| composition | effective paramagnetic moment [μB], experimental |
|---|---|
| Be13Gd (Fm-3c, by magnetisation measurements, on a polycrystal) | 7.94 |
| GdRh3B (Pm-3m, from a Curie–Weiss fit, on a polycrystal) | 7.88 |
| EuCuSb (P63/mmc, along c, from the magnetic susceptibility, on a single crystal) | 7.7 |
| NdOs4Sb12 (Im-3, roughly, fitted from 65 to 300 K, from the magnetic susceptibility, on single crystals) | 3.84 |
| Eu2In (Pnma, fitted from 100 to 300 K, from the magnetic susceptibility, on a polycrystal) | 8.5 |
| NdPd3S4 (Pm-3n, from the magnetic susceptibility, on a polycrystal) | 3.78 |
| Al2Ho (Fd-3m, from a Curie–Weiss fit, on a single crystal) | 10.48 |
| DyNiSb (F-43m, fitted above 100 K, from the magnetic susceptibility, on a single crystal) | 10.4 |
| NpPd3 (P63/mmc, fitted above 50 K, from the magnetic susceptibility, on a polycrystal) | 2.83 |
| UBi2 (P4/nmm) | 3.4 |
| Tb2Ti2O7 (Fd-3m, fitted above 200 K, from a Curie–Weiss fit) | 9.6 |
| EuZn2As2 (P-3m1, in the basal plane, fitted from 110 to 300 K, from the magnetic susceptibility, on a single crystal) | 7.9 |
| HoInPt (P-62m, from the magnetic susceptibility, on a single crystal) | 10.5 |
| CeIn3 (Pm-3m, fitted from 100 to 400 K, from the magnetic susceptibility, on a single crystal) | 2.66 |
| GeRuTm (Pnma, up to 300 K, from the magnetic susceptibility, on a polycrystal) | 7.52 |
| EuRh2Si2 (I4/mmm, fitted above about 35 K, from a Curie–Weiss fit to susceptibility, on a single crystal) | 8.2 |
| CeAu2Ge2 (I4/mmm, the same along a and along c, up to 300 K, from Curie–Weiss fits of the susceptibility, on a single crystal) | 2.54 |
| CeMg3 (Fm-3m, fitted above 200 K, from a Curie–Weiss fit, on a single crystal) | 2.61 |
| GdBi (Fm-3m, up to 300 K, from a Curie–Weiss fit, on a single crystal) | 8.1 |
| NpO2 (Fm-3m, roughly) | 2.95 |
| U2RhIn8 (P4/mmm, along c, from a Curie–Weiss fit, on a single crystal) | 3.45 |
| EuRhAl4Si2 (P4/mmm, along c, from the magnetic susceptibility, on a single crystal) | 7.83 |
| EuAl2Ge2 (P-3m1, in the basal plane, from a Curie–Weiss fit, on a single crystal) | 7.93 |
| Al2Pr5Ru3 (I213, fitted from 100 to 300 K, from a modified Curie–Weiss fit, on a polycrystal) | 3.5 |